Tl2GeS3
Energy gap: 2.3 eV

HfGe
Energy gap: 0 eV

Si0.046Ge0.945Sn0.009
Energy gap: 0.7 eV

Cs2SnGeBr6
Energy gap: 1.9 eV